The band gap in Mo0.91W0.09Te2 amounts to around 0.98 eV. InMo3Se3 is metallic, so its band gap is 0 eV. The band gap is 3.22 eV in zinc molybdenum oxide, against 3.0 eV in molybdic oxide (MoO3). Bi4MoWO12 is characterized by a band gap of 2.59 eV. For pentamolybdenum trisilicide, the band gap is zero.